LaPO4 (P21/c, relative to 85% H₃PO₄, for P) by measurement -> NMR chemical shift -4.4 ppm
Si (Fd-3m, relative to tetramethylsilane, by NMR, on a single crystal, for Si) by measurement -> NMR chemical shift -82.5 ppm
KF (Fm-3m, relative to CFCl₃, by magic-angle-spinning NMR, for F) by measurement -> NMR chemical shift -133.3 ppm
CaTiO3 (Pnma, relative to aqueous CaCl₂, by solid-state NMR, on a powder, for Ca) by measurement -> NMR chemical shift 21 ppm
LaAlO3 (R-3c, relative to liquid water, for O) by measurement -> NMR chemical shift 170.2 ppm
AgBr (Fm-3m, relative to solid KBr, for Br) by measurement -> NMR chemical shift 169.3 ppm
MgCO3 (R-3c, relative to tetramethylsilane, by magic-angle-spinning NMR, on a natural sample, for C) by measurement -> NMR chemical shift 169 ppm
MgV2O6 (C2/m, relative to liquid VOCl₃, for V) by measurement -> NMR chemical shift -534 ppm
CaF2 (Fm-3m, relative to CFCl₃, by magic-angle-spinning NMR, for F) by measurement -> NMR chemical shift -108 ppm
CuCl (F-43m, relative to aqueous NaCl, by solid-state NMR, for Cl) by measurement -> NMR chemical shift -119.2 ppm
CaO (Fm-3m, relative to liquid water, for O) by measurement -> NMR chemical shift 294 ppm
CaH2 (Pnma, relative to aqueous CaCl₂, by solid-state NMR, on a powder, for Ca) by measurement -> NMR chemical shift 95.8 ppm
CdF2 (Fm-3m, relative to CFCl₃, by magic-angle-spinning NMR, for F) by measurement -> NMR chemical shift -190.7 ppm
AlF3 (R-3c, relative to CFCl₃, by magic-angle-spinning NMR, for F) by measurement -> NMR chemical shift -172 ppm